Consider CsGeI3, which has a band gap of approximately 1.6 eV.

BiI0.3Br0.7's band gap is 0.2 eV.